Laboratory data

- Mg2SiO4 (Imma): unit cell (experimental) a = 5.694 Å, b = 11.46 Å, c = 8.256 Å, 9.62 Å³ per atom
- K2Sb4S7 (C2/c): unit cell (experimental) a = 10.13 Å, b = 7.95 Å, c = 17.63 Å
- Pr2AlCo2 (C2/c): unit cell (experimental) 20.27 Å³ per atom
- LaSb2 (Cmce, powder, 300 K): unit cell (experimental) a = 6.32 Å, b = 6.17 Å, c = 18.57 Å
- CuH10SO9 (P-1, 100 K): unit cell (experimental) a = 5.968 Å, b = 6.096 Å, c = 10.637 Å
- Ti0.51Mg0.49N (Fm-3m, film): unit cell (experimental) a = 4.265 Å
- Nd7S6Cl9 (P2/c): unit cell (experimental) 25.11 Å³ per atom
- Na2NiH20S2O18 (P21/c, 293 K): unit cell (experimental) 9.07 Å³ per atom